Ce₂Ge₅Rh₃ is a metallic conductor, and has no energy gap. The conduction band of Cd₁₂Ge₁₇B₈O₅₈ lies approximately 4.27 eV above its valence band. Y₅Ge₃ is a metal (E_g = 0 eV). AgInGeSe₄ exhibits an energy gap of 1.58 eV. The valence and conduction bands of Li₂EuGeS₄ are separated by 2.54 eV. Ca₆SiGeO₂ possesses an energy gap of around 0.84 eV. Sr(ZnGe)₂ is a metal, with no energy gap. Cr₂GeC has no energy gap: it is a metal. LaCrGe₃ is a metal, with no energy gap. K₃GeS₃(OH)(H₂O) (E_g = 3.7 eV) is a wide-gap material.